Indium metal is a metallic conductor, and has no band gap. The band gap of Li2In2SiS6 is approximately 3.61 eV. Lithium indium ditelluride (LiInTe2) is a semiconductor. Its band gap is 1.5 eV. LuIn3 is a metallic conductor, and has no band gap.